Cu2ZnSn0.1Ge0.9S4
Bandgap: 2.2 eV

Ge₂Sb₂Te₅
Bandgap: 0.5 eV

Ti0.77Ge0.23O2
Bandgap: 3.03 eV

Na₄MgGe₂Se₆
Bandgap: 2.53 eV